ZrW₂O₈ is a wide-gap material with a gap of 4.0 eV. W is a metal, with no gap. Ag₂WO₄ has a 3.21 eV gap. For CsMg0.25W1.75O6, the gap is about 3.5 eV. LaWN₃'s gap is 1.2 eV. W₃P is metallic, so its gap is 0 eV.